The bandgap of CeAl3 is 0 eV, as it is metallic. Al8Fe4Np is a metal, with no bandgap.